CsPbBr2.4Cl0.6 is a semiconductor whose gap is approximately 2.41 eV. Cs2WO1.3Cl4.7 is a semiconductor whose gap is around 1.35 eV.